Experimental results

formula & method & unit cell \\
\hline
H6C2SO (P21/c, 100 K) & experiment & 9.9 Å³ per atom \\
Rb3NiO2 (P41212, powder, 303 K) & experiment & a = 6.26 Å, c = 14.74 Å \\
K2Fe2B2O7 (P321, 93 K) & experiment & a = 8.75 Å, c = 8.51 Å, 14.5 Å³ per atom \\
C3H2O (P-1) & experiment & 11.1 Å³ per atom \\